## Ca(FeAs)2 (I4/mmm): Critical Ru fraction x in Ca(Fe1-xRux)2As2 at which the low-temperature ground state switches, in a first-order change, from antiferromagnetic orthorhombic to collapsed tetragonal; Ru substitution shrinks the c axis
Lab-measured results
value: 0.023 Ru fraction x on the Fe site